Pb5(VO4)3Cl is a semiconductor with a bandgap of 2.99 eV.

LaHfO2N is known to have a bandgap of approximately 3.35 eV.

Pb2MoO5 is characterized by a bandgap of 4.25 eV.

The conduction band of Mg3(VO4)2 lies 3.85 eV above its valence band.

Consider MgTi2(PO5)2, which has a bandgap of 3.37 eV.

The valence and conduction bands of NiO are separated by about 3.85 eV.

Another example is Sm2O3, with a bandgap of about 5.0 eV.

ScV0.5P0.5O4 possesses a bandgap of approximately 3.46 eV.

LuRhO3 possesses a bandgap of around 2.2 eV.

Mg0.27Zn0.73O is a wide-gap material. Its bandgap is about 3.92 eV.